Sr₂Sb₂O₇
Band gap: 4.0 eV

Sr₂TiO₃F₂
Band gap: 3.36 eV